Band gap
- Sr2GeSe4: 2.0 eV
- Sr2ZnGe2OS6: 3.3 eV
- Ba3GeO: 0.58 eV
- Sr18Ge9O5S31: 3.61 eV
- Cr2Ge2Te6: 0.6 eV
- Fe2Ge2Yb: 0 eV